The band gap of Cu2CdGeS1.6Se2.4 is 1.61 eV.

For copper cadmium tin selenide (Cu2CdSnSe4), the band gap is about 0.94 eV.

Zinc monoselenide (ZnSe) has a band gap of 2.7 eV.

For Pb2V3Se5O18, the band gap is 3.14 eV.

With a band gap of 1.36 eV, GeS0.46Se0.54 is a semiconductor.

The band gap in titanium diselenide amounts to 0.08 eV.

The accepted value for the band gap of cadmium(II) selenide is 1.74 eV.

AISe possesses a band gap of 1.23 eV.

Silicon diselenide has a 2.4 eV band gap.

Another example is Fe0.17ZrSe2, with a band gap of about 0.43 eV.